The band gap of Zr3Sn is 0 eV, as it is metallic.

The band gap in CsSn0.66Ge0.34Br3 amounts to approximately 1.9 eV.

SnS1.4Se0.6 is a semiconductor with a band gap of 1.65 eV.

Tl4SnSe4 exhibits a band gap of 1.5 eV.